Table 4. Band gap of some solids
Material	$E_g$ (eV)
InSe	1.25
AgIn5Te8 (alloy)	0.99